Some typical values of the bandgap are 1.37 eV for Ba2As1.25Bi0.75Se5, 3.64 eV for Zn0.59Be0.41Se, 1.09 eV for CuInS0.8Se1.2 and 1.0 eV for copper zinc tin selenide.